Bandgap
- ThTl3: 0 eV
- ThTc2: 0 eV
- Co3Th7: 0 eV
- CuTh2: 0 eV
- ThC: 0 eV
- Ba2ThCu2S5: 1.86 eV